AlAu4 has a bandgap of 0 eV. It is a metal. EuAuSb is metallic, so its bandgap is 0 eV. The bandgap of Ta3Au is 0 eV, as it is metallic. What is the bandgap of Cs3AuP2Se8? It is around 2.24 eV. It takes around 3.06 eV to lift an electron across the bandgap of CsCdAuS2. V3Au is a metal, with no bandgap.